According to lab measurements, CaCO3 (R-3c) has an elastic constant C11 of 149.4 GPa.